Tl3VS4's bandgap is about 1.8 eV. Tl6SI4 (Eg = 2.04 eV) is a semiconductor. How wide is the bandgap in Tl2TeBr6? It's about 2.06 eV. The valence and conduction bands of CdTl2SnSe4 are separated by 1.39 eV. Eg(Cu2Tl2SnS4) = 1.4 eV. Another example is Tl2Te3, with a bandgap of 0.7 eV. Take the bandgap of Tl3TaS4 to be 2.6 eV. It takes approximately 0.72 eV to lift an electron across the bandgap of AgTlSe2. What is the bandgap of TlSe? It is 0.74 eV. TlErP2Se6 is a semiconductor with a bandgap of about 2.13 eV.